| Material | Gap (eV) |
|---|---|
| CsHfCuSe₃ | 1.2 |
| CsI₃ | 1.79 |